Some typical values of the band gap are 1.18 eV for FeSi4P4 and 1.32 eV for CrAg(PS3)2.